Experimental results

GaP (P63mc, nanostructure): Lower bound on the In fraction x on the Ga site at which the lowest gap of wurtzite In(x)Ga(1-x)P changes from pseudo-direct (weak, as in GaP) to direct (bright) as In is added; the change lies between x = 0.28 and 0.41, each +/- 0.04 by measurement -> value 0.28 In fraction x